Experimental results

Au (Fm-3m, 0 K) | measured | elastic constant C44 45.4 GPa
Cu (Fm-3m) | measured | elastic constant C44 75.3 GPa